For Bi₄O₇, E_g = 1.82 eV. For Y₂O₃, the band gap is 5.6 eV.